E_g(lithium ditungstate (Li₂W₂O₇)) = 4.03 eV.

For AgIn(WO₄)₂, E_g = 3.12 eV.

Copper tungsten sulfide (Cu₂WS₄) possesses a band gap of 2.1 eV.

Ba1.25Sr0.75ZnWO6 has a 3.34 eV band gap.